Experimental results

## Zn(CrS2)2 (Fd-3m, powder, 2 K): Partial ordered Cr moment at 2 K belonging to the collinear order k = (1, 1/2, 0), one of three coexisting antiferromagnetic components (the others give 1.13 and 1.18 muB); not the full moment of a Cr atom
Lab-measured results
value: 0.69 muB per Cr